MnSb2O6 (P-31m, by magnetic susceptibility and specific heat, on a powder, at low temperature) by measurement -> magnetic order antiferromagnetic
MnB2 (P6/mmm, slightly canted, with weak ferromagnetism, by neutron diffraction and NMR) by measurement -> magnetic order antiferromagnetic